Bandgap
- Cu2MnGeS4: 2.21 eV
- Cu1.92Zn0.98Ge0.18Si0.85Se4: 1.95 eV